zinc tantalate (ZnTa2O6)
Energy gap: 4.36 eV

IrZn2
Energy gap: 0 eV

LaZnAsO
Energy gap: 1.5 eV

Zn2NBr
Energy gap: 3.28 eV